formula, source, value [K]
"NbB2 (P6/mmm, polycrystal): Superconducting transition temperature (resistive onset) of NbB2 with 90% of the Nb replaced by Mo; pure arc-melted NbB2 showed no superconductivity", measured, 7.82
"BaTiO3 (R3m, polycrystal): Ferroelectric Curie temperature (approximate; second-order transition from cubic paraelectric to rhombohedral ferroelectric) with 13% of Ti replaced by Zr (pure BaTiO3 orders at about 404 K)", measured, 345
"Te2Mo (P21/m): Temperature of the first-order stacking transition from monoclinic 1T' (stable above) to orthorhombic Td (stable below) on cooling, in MoTe2 with 90% of the Mo replaced by W (249 K without W)", measured, 562
"La(MnGe)2 (I4/mmm, powder): Curie temperature of LaMn2Ge2: below it the Mn spins form a cone, with a ferromagnetic component along c (parallel in all Mn planes) on top of an in-plane antiferromagnetic spiral", measured, 326.22